C6H5ONS4 (P21/c, 150 K) was studied experimentally, and its unit cell equals 13.30 Å³ per atom.